Take the gap of VAl(TeO4)2 to be 2.9 eV.

For V3Pd, the gap is zero.